Values from experiment

Measurements on HfN (Fm-3m) yield a bulk modulus of 260 GPa.
Measurements on Mn0.996Fe0.003Mg0.001CO3 (R-3c) yield a bulk modulus of 107 GPa.
Measurements on La2O3 (P-3m1, powder) yield a bulk modulus of 113 GPa.
By experiment, one obtains for ReRuCoFe (P63/mmc, hcp solid solution) a bulk modulus of 304.5 GPa.
Measurements on SrCO3 (Pnma, powder) yield a bulk modulus of 62 GPa.
By experiment, one obtains for CeRhIn5 (P4/mmm, tetragonal HoCoGa5 type, 300 K) a bulk modulus of 82.5 GPa.
By experiment, one obtains for CaGa6Te10 (R32, ceramic, filled beta-Mn type, CaGa6Te10 type, 298 K) a bulk modulus of 19.8 GPa.
By experiment, one obtains for Y2Ti2O7 (Fd-3m) a bulk modulus of 170.7 GPa.
Measurements on KZnF3 (Pm-3m) yield a bulk modulus of 80 GPa.
By experiment, one obtains for Mn3V2O8 (Cmce) a bulk modulus of 106 GPa.
By experiment, one obtains for Sr0.95Ca0.05TiO3 (Pm-3m) a bulk modulus of 170.6 GPa.
Measurements on MgNi3C (Pm-3m, powder) yield a bulk modulus of 156.9 GPa.
Measurements on In2Se3 (R3m, 3-layer polytype, powder) yield a bulk modulus of 40 GPa.
Measurements on BaSO4 (Pnma, powder, barite-type orthorhombic) yield a bulk modulus of 58.5 GPa.
By experiment, one obtains for CaMg(SiO3)2 (C2/c) a bulk modulus of 116.4 GPa.
By experiment, one obtains for BaTiO3 (P4mm, powder, tetragonal perovskite, 290 K) a bulk modulus of 124.6 GPa.